TlHgCl3 is known to have an energy gap of 2.74 eV. La3Tl has no energy gap: it is a metal. CdTl2SnSe4 ($E_g$ = 1.39 eV) is a semiconductor. Tl4PbI6 is a semiconductor. Its energy gap is 2.35 eV. What is the energy gap of Tl2In2SeS3? It is around 2.19 eV. Tl2SiSe3's energy gap is 2.1 eV. The energy gap in TlInGe2Se6 amounts to 2.38 eV. Tl2S5 has an energy gap of 1.5 eV. TlBiP2S6 has a 1.81 eV energy gap. What is the energy gap of Tl4SiS4? It is around 2.2 eV.